Measured properties

Ca2CrSbO6 (P21/c, powder, for Cr) by measurement -> ordered moment 2.6 μB
Nd3Te4 (I-43d, powder, for Nd, 1.5 K) by measurement -> ordered moment 2.4 μB
CrBiO3 (C2/c, by neutron diffraction, for Cr) by measurement -> ordered moment 2.55 μB
Mn2O3 (Pbca, powder, for Mn, 2 K) by measurement -> ordered moment 3.5 μB